compound & method & value [mole fraction ZnSe] \\
\hline
PbSe (Fm-3m, powder, 1273 K): Upper bound on the equilibrium solubility of Zn on the Pb sites of rock-salt PbSe at 1273 K, as y in Pb(1-y)Zn(y)Se. The true limit lies below this amount, since a sample of nominal y = 0.02 already showed weak X-ray peaks of separate ZnSe & experiment & 0.02 \\